How wide is the gap in AgNbO₃? It's 2.8 eV.

YMnO₃ is a semiconductor whose gap is around 1.28 eV.

The accepted value for the gap of Y₃GaO₆ is around 5.49 eV.

Si₄Al₂O₂N₆ is an insulator. Its gap is 6.2 eV.

The gap of Eu₂O₃ is approximately 4.3 eV.

Zn0.76Ga0.24N0.24O0.76 is a semiconductor whose gap is 2.83 eV.